Laboratory data

## CdTe (F-43m, film, 295 K): Decrease of CdTe's room-temperature band gap (positive means narrower; 1.51 to 1.37 eV) with 2 mol% O implanted and then pulsed-laser melted. The fraction of Te sites holding O was not measured; a band-anticrossing estimate puts it at no more than about 0.015
Lab-measured results
value: 140 meV

## TePb (Fm-3m): Approximate energy of the Al impurity level in Al-doped PbTe above the conduction-band minimum (positive = inside the conduction band), from optical measurements at low temperature; Al content not stated
Lab-measured results
value: 300 meV

## TePb (Fm-3m, film, 77 K): Energy of the Te-vacancy level in PbTe above the conduction band minimum at 77 K (positive means a resonant level inside the conduction band)
Lab-measured results
value: 29.1 meV

## CdGeAs2 (I-42d): Ionisation energy (level above the valence-band top) of the shallow native acceptor in CdGeAs2 that the source assigns to the Ge-on-As antisite, from the 0.55 eV donor-acceptor pair luminescence
Lab-measured results
value: 120 meV

## PdSe2 (Pbca): Activation energy of electron conduction in n-type PdSe2 with trace Sb (roughly 20 ppm, partly compensated by Ir): upper end of the 108-113 meV range from resistivity and Hall data. It may approximate the Sb donor depth below the conduction band minimum, though hopping is not excluded and the Sb site is unknown
Lab-measured results
value: 113 meV

## TaSe2 (P-3m1, film, 1 layer, 5 K): Mott gap at the Fermi level of single-layer 1T-TaSe2 in its star-of-David (√13×√13) charge-density-wave state, ±18 meV; it narrows as layers are added. It is not a band gap of the undistorted lattice
Lab-measured results
value: 109 meV

## Mn(BiTe2)2 (R-3m, film, 1 layer): Lower bound on the gap between valence and conduction bands of a one-septuple-layer MnBi2Te4 film (the gap is larger than this value)
Lab-measured results
value: 300 meV

## InP (F-43m): Binding energy of the Hg acceptor in InP: its level lies this far above the valence-band maximum (optical activation energy, dilute doping)
Lab-measured results
value: 98 meV

## Si (Fd-3m): Ground-state ionisation energy of the Ga acceptor in silicon (level above the valence band maximum)
Lab-measured results
value: 72.7 meV

## ZnTe (F-43m, film): Binding energy of the hole at the phosphorus acceptor (P on a Te site) in ZnTe: ground-state level above the valence band maximum, at dilute doping
Lab-measured results
value: 62 meV

## TaSe2 (P-3m1, film, 2 layers, 5 K): Mott gap at the Fermi level of bilayer 1T-TaSe2 in its star-of-David (√13×√13) charge-density-wave state, ±8 meV; down from 109 meV in the single layer, while the trilayer has no true gap. It is not a band gap of the undistorted lattice
Lab-measured results
value: 21 meV

## GaAs (P63mc, nanostructure): Red shift of the room-temperature band-edge photoluminescence peak of a wurtzite GaAs nanowire (1.451 eV unstrained) at the greatest uniaxial (not biaxial) tension along c, about 2% strain as inferred from a k·p fit; positive means a lower energy
Lab-measured results
value: 200 meV

## P (Cmce, nanostructure, 4 layers): Work function of the gold substrate minus that of a four-layer black phosphorus sheet lying on it (positive means the sheet's is lower); 599 ± 14 meV, against 693 meV for thick flakes, so the work function rises on thinning
Lab-measured results
value: 599 meV

## FeGe (P6/mmm, 120 K): Exchange energy Jc1 between nearest Fe atoms in adjacent kagome planes of A-type antiferromagnetic FeGe, from the measured spin waves along c (H = sum over pairs of J Si.Sj, S = 1; positive means antiparallel planes lie lower in energy than parallel ones; uncertainty 0.4 meV)
Lab-measured results
value: 11.3 meV

## InP (F-43m, film): Energy of the 1s to 2p transition of the shallow Ge donor in InP at zero magnetic field (2p level lies this far above the 1s ground state; peak P5, assigned to Ge by intentional doping)
Lab-measured results
value: 5.696 meV

## SrCuO2 (Cmcm, 4 K): Approximate size of the spin pseudogap that opens in the magnetic (two-spinon) excitation spectrum along the Cu-O chains when 1% of Cu is replaced by nonmagnetic Mg, at 4 K; the undoped crystal's spin spectrum is gapless. This is a magnetic excitation gap, not the electronic band gap
Lab-measured results
value: 7 meV

## WS2 (P63/mmc, film, 1 layer, 6 K): Depth below the conduction band minimum of the second empty in-gap level (state IIa, lower member of a spin-orbit pair) of an isolated Cr atom replacing W in monolayer WS2; positive means below the band edge
Lab-measured results
value: 300 meV

## Ge(BiTe2)2 (R-3m, 4 K): Energy of the surface Dirac point relative to the Fermi level (positive = above it; not a band gap) with 40% of the Bi in GeBi2Te4 replaced by Sb, from the tunnelling dI/dV minimum; it is -280 meV without Sb
Lab-measured results
value: 104 meV

## GaAs (P63mc, nanostructure): Red shift of the band-edge (bright conduction band to heavy-hole) emission of a wurtzite GaAs nanowire from 1.451 eV unstrained, at the largest uniaxial tension along c (c-axis strain about +2%, basal plane contracting; not biaxial in-plane strain). Room temperature
Lab-measured results
value: 200 meV

## La2NiO4 (Cmce, film, 12 nm, 16 K): Next-nearest-neighbour in-plane Ni-Ni exchange J2 (S = 1, each pair counted once, positive is antiferromagnetic) under nominal +1.0% tensile biaxial strain in the NiO2 plane (on SrTiO3, a = 3.905 Å against the source's bulk 3.868 Å)
Lab-measured results
value: 3.23 meV

## GaAs (P63mc, nanostructure): Total fall of the bright conduction band to heavy-hole emission energy of a wurtzite GaAs nanowire as uniaxial stress along c (not biaxial in-plane strain) is swept from compression to tension, c-axis strain from about -2% to +2% (positive is tensile; the basal plane strains the opposite way). Room temperature
Lab-measured results
value: 345 meV

## CdTe (F-43m): Ionisation energy of the Li acceptor (Li on a Cd site) in CdTe: depth of its level above the valence-band maximum, at dilute doping
Lab-measured results
value: 57.8 meV

## Si (Fd-3m): Binding (ionisation) energy of an isolated substitutional As donor in Si: depth of its 1s(A1) ground state below the conduction-band minimum (positive = below the band edge), dilute limit
Lab-measured results
value: 53.76 meV

## WS2 (P63/mmc, film, 1 layer, 6 K): Depth below the conduction band minimum of the third empty in-gap level (state IIb, upper member of a spin-orbit pair) of an isolated Cr atom replacing W in monolayer WS2; positive means below the band edge
Lab-measured results
value: 220 meV